Ba3SnSb2Se8's energy gap is 0.97 eV.

The energy gap of BaSn5 is 0 eV, as it is metallic.

The energy gap is 1.7 eV in Ba2PbO4, against 1.63 eV in Ba(CuSe)2.

Ba2CoWO6 exhibits an energy gap of approximately 2.46 eV.

It takes 2.34 eV to lift an electron across the energy gap of BaBiBS4.

BaFe2As2 has an energy gap of 0 eV. It is a metal.

BaGa2SiS6 is a wide-gap material with an energy gap of 3.75 eV.

BaSi2 is a semiconductor. Its energy gap is 1.3 eV.

BaCu13 has an energy gap of 0 eV. It is a metal.